CuMnO2 (C2/m, at 80 K, by nuclear magnetic and quadrupole resonance, on a powder, for Cu) | measured | field gradient asymmetry 0.2
Ag2CrO4 (Pnma, at 295 K, by nuclear magnetic resonance, for Cr) | measured | field gradient asymmetry 0.28
Ga (Cmce, at 285 K, by nuclear quadrupole resonance, for Ga) | measured | field gradient asymmetry 0.171
LaF3 (P-3c1, by nuclear magnetic resonance, on a powder, for La) | measured | field gradient asymmetry 0.82
MgSO4 (Cmcm, by solid-state NMR, for S) | measured | field gradient asymmetry 0.91